When Ni3V2O8 (Cmce, give or take 2, along c, from the magnetic susceptibility, on a single crystal) is measured, the Curie-Weiss temperature is -19 K. When Ba(FeSb3)4 (Im-3, from the susceptibility above 200 K, on a powder) is measured, the Curie-Weiss temperature is 31 K. When Mn2FeSbO6 (P21/c, roughly, fitted between 300 and 500 K, from the magnetic susceptibility, on a polycrystal) is measured, the Curie-Weiss temperature is -180 K. When Be13Gd (Fm-3c, from the magnetic susceptibility, on a single crystal) is measured, the Curie-Weiss temperature is 22 K. When NdNiC2 (Amm2, by magnetic susceptibility, on a polycrystal, for Nd) is measured, the Curie-Weiss temperature is -5.9 K. Researchers measured EuZn2As2 (P-3m1, in the basal plane, from the magnetic susceptibility, on a single crystal) and found that its Curie-Weiss temperature is 24 K. When K2V3O8 (P4bm, along c, from the ⁵¹V NMR shift, on a single crystal) is measured, the Curie-Weiss temperature is -17 K. Researchers measured CuH4Cl2O2 (Pmna, from the magnetic susceptibility, on a powder) and found that its Curie-Weiss temperature is -5.3 K.